Band gap
- CdP₄: 1.0 eV
- BaGe₇P₁₂: 1.6 eV
- CuGe₂P₃: 0.9 eV
- B₆P: 3.3 eV
- V₂PO₅: 0.48 eV
- FePSe₃: 1.3 eV
- Sr₄Sc₂O₆Ni₂P₂: 0 eV
- AsP: 0.23 eV
- Cd₃PCl₃: 2.7 eV
- Na₃In₂P₃: 1.27 eV